Researchers measured Na2C4O4N2H7SCl (Imma, 290 K) and found that its unit cell is a = 6.594 Å, b = 16.815 Å, c = 8.859 Å, 11.69 Å³ per atom.
Researchers measured ScAg(PSe3)2 (P-31c, powder, 298 K) and found that its unit cell is a = 6.463 Å, c = 13.349 Å.
When SnH4S2O10 (P21/c, 293 K) is measured, the unit cell is 10.86 Å³ per atom.
Researchers measured KFe1.916Co0.084As2 (I4/mmm) and found that its unit cell is c = 13.864 Å.
Researchers measured Pb2WO5 (C2/m, 297 K) and found that its unit cell is a = 14.213 Å, b = 5.801 Å, c = 7.348 Å.
When KSmP2S7 (P21/c) is measured, the unit cell is 24.03 Å³ per atom.
When LaTaO4 (Cmc21) is measured, the unit cell is a = 3.946 Å, b = 14.706 Å, c = 5.664 Å, 13.70 Å³ per atom.
When V3Rh5 (Amm2) is measured, the unit cell is a = 4.32 Å, b = 5.42 Å, c = 9.276 Å.
Researchers measured ErAgGa (Imma) and found that its unit cell is a = 4.496 Å, b = 6.981 Å, c = 7.776 Å.
When HoCr3(BO3)4 (R32, powder, 295 K) is measured, the unit cell is a = 9.465 Å, c = 7.475 Å.
Researchers measured C4H5F3O3 (P-1, 100 K) and found that its unit cell is a = 5.863 Å, b = 5.987 Å, c = 9.609 Å.
When Lu0.99Nd0.01AlO3 (Pnma) is measured, the unit cell is c = 5.1 Å.